Table 4. Band gap of some solids
Material	Eg (eV)
MnCd4Te5	1.72
cadmium metal	0
Eu(CdSb)2	0.52
CsCdGdSe3	2.6